Some typical values of the band gap are 0.16 eV for PbBi0.4Sb1.6Te4, 2.52 eV for Hg4BiS2Cl5, 1.79 eV for BiOI, 2.0 eV for BiO2, 2.71 eV for BiYWO6 and 1.84 eV for BiOBr0.625I0.375.